The valence and conduction bands of Ag₅P(S₂Cl)₂ are separated by 2.71 eV. For BiAgOS, the band gap is 1.5 eV. The band gap of silver(I) selenite is 3.72 eV. Silver sulfate is a wide-gap material whose band gap is 3.86 eV. Cu0.68Ag0.3InTe2 exhibits a band gap of 0.9 eV. The valence and conduction bands of AgIn₅S₈ are separated by approximately 1.8 eV.